Reported measurements

[experimental] SnTe (Fm-3m, 298 K): standard entropy = 101.3 J/(mol K)
[experimental] FeGe (P213, cubic B20, 298 K): standard entropy = 65.7 J/(mol K)